K0.8Ti1.73Li0.27O4 has a bandgap of approximately 3.79 eV.

Dilithium peroxide and lithium iodide (LiI) have bandgaps of 3.0 and 6.1 eV, respectively.

Trilithium nitride possesses a bandgap of about 2.2 eV.

Take the bandgap of lithium cesium molybdate to be 4.2 eV.

The bandgap of LiTa3(Bi2O7)2 is around 3.5 eV.